Table 4. Forbidden gap of some solids
Material	E_g (eV)
Ba(CuSe)2	1.63
BiCuSeO	0.8
Cu6Si6O18	3.52
Ba3Fe2O5Cu2S2	1.03
LaGdCuO4	1.8
RbCu2VS4	1.45